| composition | elastic constant C11 [GPa], experimental |
|---|---|
| Al2GaAs3 (F-43m) | 118.9 |
| AlN (P63mc, film) | 404 |
| LiCl (Fm-3m, at room temperature, on a single crystal) | 49.3 |